Band gap
- ZnO: 3.35 eV
- Ba2B5O9Cl: 6.56 eV
- KTaO3 (perovskite): 3.57 eV
- KBe2BO3F2: 8.43 eV